Na2CaV4O12 is characterized by a band gap of 2.92 eV. With a band gap of around 3.28 eV, DyCrO3 is a wide-gap material. What is the band gap of SrTi(PO4)2? It is approximately 3.6 eV. The band gap in Ba2Mn2Sb2O amounts to around 0.59 eV.